The band gap is 0 eV for Cr₂GaC, 0 eV for Zr₂SC, 1.78 eV for C₂₂H₁₄ (P-1), 2.87 eV for C₅H₆ClN₃O₂, 2.61 eV for C₁₀H₄N₄S₄, 4.4 eV for PbCO₃, 0 eV for Y₂C₂Cl₂, 0 eV for Nb₂AsC, 0 eV for MgNi₃C and 0 eV for Ti₃AlC₂.